Some typical values of the band gap are 0 eV for Ba, 3.85 eV for BaLa₄Ti₄O₁₅, 3.58 eV for Ba0.75Sr1.25ZnWO6 and 0.92 eV for Ba₂TbBiO₆.